KCeSiS₄ is characterized by a bandgap of about 2.68 eV. With a bandgap of 3.6 eV, Mg0.457Mn0.543SiN2 is a wide-gap material.